Some typical values of the energy gap are 0.7 eV for CrSbSe3, 1.2 eV for CrI3, 2.82 eV for CrTaO4, 3.2 eV for CuCrO2, 0 eV for Cr23C6 and 3.4 eV for Cr2O3.